Cs2Te (E_g = 3.3 eV) is a wide-gap material. Cs2SnGeBr6 possesses a band gap of 1.9 eV. Cs2BiAgCl6 possesses a band gap of about 2.77 eV. How wide is the band gap in CsH3(SeO3)2? It's 4.77 eV. The band gap of Cs2SnI5.28Br0.72 (1.29 eV) is narrower than that of Cs2SnI2Cl2 (2.62 eV). The band gap of CsFe2As2 is 0 eV, as it is metallic. CsAu possesses a band gap of 2.5 eV. For Cs5Cu3Cl6I2, the band gap is about 3.74 eV. Another example is CsIO2F2, with a band gap of 4.5 eV.